Thallium pentasulfide is a semiconductor whose bandgap is approximately 1.5 eV. TlS₂ has a 1.4 eV bandgap. The bandgap of PbTe0.6Se0.35S0.05 is 0.31 eV. Take the bandgap of sodium thiophosphate (Na₃PS₄) to be 4.05 eV. Cobalt disulfide (CoS₂) is a metallic conductor, and has no bandgap. UPS is a metal ($E_g$ = 0 eV). The valence and conduction bands of CdHgC₄(SN)₄ are separated by around 3.27 eV. For PtSbS, the bandgap is zero. Sr₂ZnSn₂OS₆ possesses a bandgap of about 3.52 eV. Platinum(IV) sulfide's bandgap is approximately 0.95 eV.